SnSe0.8Te0.2 possesses a band gap of around 0.6 eV. With a band gap of 1.2 eV, CuBi(PSe3)2 is a semiconductor. Another example is K2ZnSn2Se6, with a band gap of 1.71 eV. GdMo6Se8 is a metal (Eg = 0 eV). For Li2CdGeSe4, the band gap is 2.5 eV. Take the band gap of Hg3Se2Cl2 to be around 3.2 eV.